Values from experiment

## CeRhSn2 (Cmcm, from the heat capacity, on a single crystal)
Experimental results
Sommerfeld coefficient: 76 mJ/(mol K²)

## PdSn4 (Aea2, at low temperatures, by relaxation calorimetry, on a single crystal)
Experimental results
Sommerfeld coefficient: 7 mJ/(mol K²)

## SrPd2As2 (I4/mmm, at low temperatures, from the normal-state heat capacity, on a single crystal)
Experimental results
Sommerfeld coefficient: 6.4 mJ/(mol K²)

## YB2Ru3 (P6/mmm, at a low temperature, from the heat capacity, on a polycrystal)
Experimental results
Sommerfeld coefficient: 15 mJ/(mol K²)